Copper thiochromite (CuCr2S4) is a metal (Eg = 0 eV). The conduction band of EuCu2SnSe4 lies 1.55 eV above its valence band. Consider CuBi2O4, which has a band gap of around 1.75 eV. What is the band gap of K2TiCu2S4? It is about 2.04 eV.